TaSe₃ is a metal, with no band gap. PbS₃Ta has a band gap of 0 eV. It is a metal. Zn₃Ta₂O₈ is a wide-gap material with a band gap of 4.5 eV. Rb₆Ta₄S₂₅ is a semiconductor. Its band gap is about 2.35 eV. What is the band gap of Tl₃TaS₄? It is around 2.6 eV. TbTaO₄ is known to have a band gap of approximately 4.0 eV. For SnTaS₂, the band gap is zero. Ta₃Pd₃Te₁₄ is metallic, so its band gap is 0 eV. Ta has no band gap: it is a metal. For TaFe₂, the band gap is zero.